Co2Ge3Te3
Band gap: 0.77 eV

Sc6NiTe2
Band gap: 0 eV

Ta4Pd3Te16
Band gap: 0 eV

Tl2InGaTe4
Band gap: 0.88 eV